| Material | Band gap (eV) |
|---|---|
| Ba3Ta2Se9 | 1.6 |
| Se0.5Te0.5 | 0.75 |